CuSbSe2
Bandgap: 1.1 eV

CuGa0.95In0.05Se2
Bandgap: 1.65 eV

Cu6Si6O24H12
Bandgap: 3.8 eV

CuTe2Cl
Bandgap: 1.2 eV

BaCuSF
Bandgap: 3.2 eV

Ba2Cd2Cu2S5
Bandgap: 2.21 eV

SrCuSF
Bandgap: 3.1 eV

CuGaS2
Bandgap: 2.43 eV

Cu2MnSnS4
Bandgap: 1.59 eV

Y0.667Cu3Ti4O12
Bandgap: 1.8 eV